Cadmium orthogermanate and magnesium metasilicate have gaps of 3.15 and 8.8 eV, respectively.

Dilithium peroxide (Li₂O₂) exhibits a gap of approximately 3.0 eV.

Consider Zn0.4Mg0.6WO4, which has a gap of 4.76 eV.